Ba2Mg(BO2)6 is an insulator whose bandgap is 6.97 eV. Molybdenum diboride (MoB2) is a metallic conductor, and has no bandgap. The conduction band of B4.3C lies 2.09 eV above its valence band. For boron oxide (B2O3), the bandgap is around 9.0 eV. Lutetium dodecaboride (LuB12) has no bandgap: it is a metal. What is the bandgap of Nb3B2? It has none, as it is a metal.